ZnTm₂S₄
Forbidden gap: 3.6 eV

Sr₂ZnMoO₆
Forbidden gap: 2.7 eV

ZnSb
Forbidden gap: 0.56 eV

Mg0.27Zn0.73O
Forbidden gap: 3.92 eV

Na₂Zn₂S₃
Forbidden gap: 3.6 eV

Zn
Forbidden gap: 0 eV